What is the band gap of CoAs? It has none, as it is a metal.

The band gap of CaKFe4As4 is 0 eV, as it is metallic.

B12As2 is a wide-gap material whose band gap is 3.47 eV.

The conduction band of IrAsSb lies about 0.4 eV above its valence band.

With a band gap of around 1.0 eV, Ca2CdAs2 is a semiconductor.

The band gap in Ga0.25Al0.75As amounts to 2.0 eV.

CeNiAsO is metallic, so its band gap is 0 eV.

BaMn2As2 is a semiconductor. Its band gap is about 0.86 eV.

Ga2.5As1.5Se1.5 is a semiconductor whose band gap is around 1.6 eV.

CaPd2As2 is a metal ($E_g$ = 0 eV).